| Material | Forbidden gap (eV) |
|---|---|
| Bi₄MoWO₁₂ | 2.59 |
| Tl₂Mo₆Se₆ | 0 |
| molybdenum monophosphide | 0 |
| Cs₂Mo₁₂Se₁₄ | 0 |
| silver orthomolybdate | 3.38 |
| zinc molybdenum oxide (ZnMoO₄) | 3.22 |
| MoRe | 0 |
| La₂MoO₆ | 3.65 |
| Li₂CuMo₂O₈ | 1.54 |
| molybdenum borosilicide (Mo₅SiB₂) | 0 |